Mn15Si26's bandgap is 0.7 eV. Mn3P is a metal, with no bandgap. SrMnGe2O6 is known to have a bandgap of 3.39 eV. The bandgap of manganese monoarsenide (MnAs) is 0 eV, as it is metallic. With a bandgap of about 1.8 eV, BiMnVO5 is a semiconductor. The bandgap of MnAl6 is 0 eV, as it is metallic. YNMO has a bandgap of approximately 1.68 eV. $E_g$(ytterbium manganite) = 1.35 eV. ErMn6Sn6 is metallic, so its bandgap is 0 eV. What is the bandgap of copper manganese antimonide? It has none, as it is a metal.